| Compound | Eg (eV) |
|---|---|
| Ca5Ga2Sb6 | 0.43 |
| Zr5Sb3 | 0 |
| BaPt2Sb2 | 0 |
| Cs3Bi1.34Sb0.66Br9 | 2.49 |
| AgSbO3 (ilmenite) | 2.4 |
| Pb3Sb8S15 | 1.6 |